Cu2CdGeS0.8Se3.2 possesses a band gap of around 1.45 eV. Sr3Ge2O4Se3 is a semiconductor whose band gap is around 2.96 eV.